Measured properties

formula, source, magnetic order
"GdMn6Sn6 (P6/mmm, hexagonal HfFe6Ge6 type)", lab-measured, ferrimagnetic
"NpBr3 (P63/m, down to 2.7 K, from the magnetic susceptibility)", lab-measured, none